InP
Bandgap: 1.35 eV

Zn3In2S6
Bandgap: 2.81 eV

InSbMoO6
Bandgap: 2.9 eV

Ga0.5In0.5As
Bandgap: 0.72 eV